PuS is known to have a band gap of about 0.24 eV.

Ag₃CuS₂ is known to have a band gap of 1.05 eV.

NaSn0.5Mn0.5S2's band gap is approximately 0.7 eV.

Sr₂ZnCu₂(SO)₂ has a 2.7 eV band gap.

Another example is Pb₂P₂S₆, with a band gap of 2.57 eV.

Take the band gap of Ag₈GeS₆ to be 1.39 eV.

C₁₈H₁₀Cl₂O₂S₂ is characterized by a band gap of 2.08 eV.

KBiS₂ (alloy) has a 1.23 eV band gap.

Ag₂MnSnS₄ is a semiconductor whose band gap is 2.0 eV.

The accepted value for the band gap of PtS is 0.64 eV.